Another example is Cd2P3I, with a band gap of 1.74 eV. Going from Cs2TiBr2I4 to Ba1.764H2.529I, the band gap rises from 1.04 eV to 3.1 eV. AgH3C4IN possesses a band gap of 2.92 eV. TeI (α)'s band gap is approximately 1.32 eV. La2C2I2 has a band gap of 0 eV. It is a metal. The accepted value for the band gap of Sb0.4Bi0.6SeI is 1.34 eV. ZrI2 is a narrow-gap material with a band gap of 0.1 eV. What is the band gap of LiI? It is about 6.1 eV. The band gap in Nb3Se12I amounts to about 0.2 eV.